| Compound | Eg (eV) |
|---|---|
| MgMoO4 | 4.97 |
| YInO3 | 3.8 |
| Ba5Nb4O15 | 3.8 |
| Gd2FeSbO7 | 2.15 |
| LuFeO3 | 2.06 |
| NaEr(MoO4)2 | 3.69 |
| CoCr2O4 | 2.5 |
| MnO | 3.6 |
| Ba3In2Cu2Se2O5 | 1.32 |
| Li2Ti6O13 | 3.52 |